Measured properties

Q: What thermal conductivity has been measured for TiGeRu2 (Fm-3m, polycrystal, subtracted, 300 K)?
A: 11 W/(m K).

Task: give the experimental result for Sr2TiO4 (I4/mmm, film, 200 nm, along c, 295 K).
Answer: thermal conductivity 2.9 W/(m K)

Task: give the experimental result for Ta0.81CoSb (F-43m, 100% dense, subtracted, 322 K).
Answer: thermal conductivity 3 W/(m K)

Task: give the experimental result for InSiTe3 (P-3, polycrystal, 95% dense, 295 K).
Answer: thermal conductivity 0.75 W/(m K)

Task: give the experimental result for PbBi4Te7 (P-3m1, in the basal plane, subtracted, 295 K).
Answer: thermal conductivity 1.7 W/(m K)

Task: give the experimental result for ZnO (P63mc, 300 K).
Answer: thermal conductivity 54 W/(m K)

Q: What thermal conductivity has been measured for P (Cmce, along a, 300 K)?
A: 83 W/(m K).

Q: What thermal conductivity has been measured for GaN (P63mc, in the basal plane, 300 K)?
A: 209 W/(m K).

Task: give the experimental result for GdVO4 (I41/amd, along c, 295 K).
Answer: thermal conductivity 10 W/(m K)

Q: What thermal conductivity has been measured for Cd0.77Sr0.23F2 (Fm-3m, 300 K)?
A: 1.5 W/(m K).

Q: What thermal conductivity has been measured for CuInSe2 (I-42d, polycrystal, subtracted, 295 K)?
A: 5 W/(m K).

Q: What thermal conductivity has been measured for BaGa4Se7 (Pc, along b, 298 K)?
A: 0.64 W/(m K).

Task: give the experimental result for CdTe (F-43m, 295 K).
Answer: thermal conductivity 5.2 W/(m K)

Task: give the experimental result for FeSe2 (Pnnm, polycrystal, 99.7% dense, subtracted, 300 K).
Answer: thermal conductivity 8 W/(m K)

Q: What thermal conductivity has been measured for Lu2Si2O7 (C2/m, 295 K)?
A: 4.4 W/(m K).

Task: give the experimental result for RuPdSb6 (Im-3, subtracted, 295 K).
Answer: thermal conductivity 1.5 W/(m K)

Q: What thermal conductivity has been measured for SiO2 (P3121, in the basal plane, 295 K)?
A: 6.2 W/(m K).

Task: give the experimental result for SnO2 (P42/mnm, along c, 300 K).
Answer: thermal conductivity 98 W/(m K)

Q: What thermal conductivity has been measured for LiYF4 (I41/a, along c, 300 K)?
A: 7.2 W/(m K).

Task: give the experimental result for CrSiTe3 (R-3, polycrystal, 95% dense, 295 K).
Answer: thermal conductivity 1.1 W/(m K)

Q: What thermal conductivity has been measured for CsPbCl3 (Pnma, 298 K)?
A: 0.53 W/(m K).

Q: What thermal conductivity has been measured for PbTiO3 (P4mm, 300 K)?
A: 5 W/(m K).

Task: give the experimental result for PbGa6Te10 (P3221, 298 K).
Answer: thermal conductivity 0.52 W/(m K)

Q: What thermal conductivity has been measured for In2Te5 (C2/c, in the basal plane, subtracted, 300 K)?
A: 0.92 W/(m K).

Q: What thermal conductivity has been measured for CaMg(CO3)2 (R-3, polycrystal, 300 K)?
A: 4.7 W/(m K).

Q: What thermal conductivity has been measured for CdTe (F-43m, 295 K)?
A: 8 W/(m K).

Q: What thermal conductivity has been measured for EuAgSb (P63/mmc, polycrystal, subtracted, 307 K)?
A: 0.95 W/(m K).

Q: What thermal conductivity has been measured for AgInSnSe4 (I-42d, 295 K)?
A: 0.47 W/(m K).

Q: What thermal conductivity has been measured for Ca4.9Nd0.1P3O12F (P63/m, along c, 295 K)?
A: 2.2 W/(m K).

Q: What thermal conductivity has been measured for SiO2 (P3121, along c, 300 K)?
A: 10 W/(m K).

Task: give the experimental result for LiCoO2 (R-3m, polycrystal, 280 K).
Answer: thermal conductivity 4 W/(m K)

Q: What thermal conductivity has been measured for YbCd2Sb2 (P-3m1, subtracted, 295 K)?
A: 1.9 W/(m K).